UCu5 is a metal (E_g = 0 eV).

B4Rh4Tm is a metal, with no forbidden gap.

The valence and conduction bands of CdTm2S4 are separated by approximately 2.4 eV.

With a forbidden gap of approximately 0.3 eV, thulium monotelluride is a narrow-gap material.

What is the forbidden gap of TmMo6S8? It has none, as it is a metal.

TmSbPd is a narrow-gap material whose forbidden gap is 0.09 eV.

Another example is ZnTm2S4, with a forbidden gap of 3.6 eV.

The valence and conduction bands of Tm(IO3)3 are separated by 4.1 eV.

Thulium chromite (TmCrO3) is a wide-gap material with a forbidden gap of around 3.29 eV.

The forbidden gap of TmIn3 is 0 eV, as it is metallic.